TiGaCo2 (Fm-3m) | experimental | unit cell a = 5.844 Å, 12.47 Å³ per atom
Bi2Pt3Se2 (I213, powder) | experimental | unit cell a = 8.493 Å
C22H8NiO6S12 (P21/c) | experimental | unit cell a = 8.634 Å, b = 21.586 Å, c = 7.596 Å
Ba2YbNbO6 (Fm-3m, powder) | experimental | unit cell a = 8.384 Å
Ba2Ta6Te2O21 (C2/m) | experimental | unit cell 14.48 Å³ per atom
CaIrO3 (Pnma, powder, orthorhombic perovskite, Pbnm setting) | experimental | unit cell a = 5.35 Å, b = 5.593 Å, c = 7.677 Å
Na0.93Li3.07H8N4 (I-4) | experimental | unit cell a = 5.082 Å, c = 11.511 Å
TlGaTe2 (I4/mcm) | experimental | unit cell a = 8.429 Å, c = 6.865 Å, 30.48 Å³ per atom
K5Te3 (I4/m) | experimental | unit cell a = 13.742 Å, c = 6.364 Å, 37.56 Å³ per atom
InP3 (R-3m) | experimental | unit cell a = 7.449 Å, c = 9.885 Å
C28H12F4N4O2S2 (P-1, 298 K) | experimental | unit cell a = 7.971 Å, b = 11.72 Å, c = 7.066 Å
SrCN2 (Pnma) | experimental | unit cell a = 12.41 Å, b = 3.963 Å, c = 5.389 Å
V2CuH14C2N2O4F8 (P-1, 100 K) | experimental | unit cell 9.03 Å³ per atom
EuZnAsF (P4/nmm, powder, ZrCuSiAs-type (1111) tetragonal, 1.5 K) | experimental | unit cell a = 4.085 Å, c = 9.046 Å
C2H3ON (Cc, 298 K) | experimental | unit cell 9.99 Å³ per atom
FeBiSbS4 (Pnma) | experimental | unit cell a = 11.413 Å, b = 3.759 Å, c = 14.164 Å, 21.70 Å³ per atom
Cu2Zn0.99Sn1.01S1.68Se2.32 (I-4) | experimental | unit cell a = 5.599 Å, c = 11.159 Å
Na2MgSiO4 (Pc) | experimental | unit cell b = 5.484 Å
NaGaH4 (Cmcm) | experimental | unit cell a = 7.024 Å, b = 6.458 Å, c = 7.046 Å, 13.32 Å³ per atom
Fe2BP3O12 (P63/m, 293 K) | experimental | unit cell a = 8.035 Å, c = 7.416 Å, 11.52 Å³ per atom
Ba2ErNbO6 (Fm-3m) | experimental | unit cell a = 8.427 Å
Na3GdB2O6 (P21/c, 293 K) | experimental | unit cell 12.04 Å³ per atom
Ba2CdAs2 (Cmc21, 150 K) | experimental | unit cell a = 4.592 Å, b = 17.405 Å, c = 8.053 Å, 32.18 Å³ per atom
LiNi0.8Co0.15Al0.05O2 (R-3m, powder, layered alpha-NaFeO2 type, hexagonal setting) | experimental | unit cell a = 2.865 Å, c = 14.184 Å
LiGaCr4S8 (F-43m, powder, A-site ordered cubic spinel, 300 K) | experimental | unit cell a = 9.966 Å
BaCdFeF7 (C2/c) | experimental | unit cell a = 13.852 Å, b = 5.39 Å, c = 15.023 Å
Ag9Pd (Fm-3m) | experimental | unit cell a = 4.056 Å
NaSnH2C2O5F (P-1, 300 K) | experimental | unit cell 12.86 Å³ per atom
NaFeAs (P4/nmm, 298 K) | experimental | unit cell a = 3.955 Å, c = 7.052 Å
TbCoSi2 (Cmcm) | experimental | unit cell a = 4.029 Å, b = 16.286 Å, c = 3.967 Å, 16.27 Å³ per atom
Cs3Ho2Br9 (R-3c) | experimental | unit cell a = 13.467 Å, c = 19.09 Å, 35.69 Å³ per atom
C2H4ON6 (Pnn2, 93 K) | experimental | unit cell a = 10.232 Å, b = 12.054 Å, c = 4.208 Å, 9.98 Å³ per atom